CrFeAs has a bandgap of 0 eV. It is a metal. Cadmium thiochromite (CdCr2S4) is a semiconductor. Its bandgap is 1.6 eV. Cadmium selenochromite (CdCr2Se4) exhibits a bandgap of 1.3 eV. E_g(silver chromite) = 1.68 eV. The valence and conduction bands of CrPS4 (C2) are separated by 2.0 eV. Cr3Ge has a bandgap of 0 eV. It is a metal.